| Material | Band gap (eV) |
|---|---|
| Pb0.975Na0.025Se0.5S0.25Te0.25 | 0.28 |
| SrScCuS3 | 2.24 |
| Zn4In2S7 | 2.79 |
| PtS | 0.64 |